Laboratory data

BrGdO (P4/nmm, from the absorption and Stokes shift) was studied experimentally, and its Ce3+ emission energy equals 3.1 eV.